DyMn2O5 has a 1.78 eV energy gap. Dy3GaS6 possesses an energy gap of 2.8 eV.